Table 6. Bandgap of some solids
Material	E_g (eV)
europium(II) selenide (EuSe)	1.8
EuZn2Sb2	0.45
Lu2EuSe4	1.7
europium orthoniobate (EuNbO4)	4.73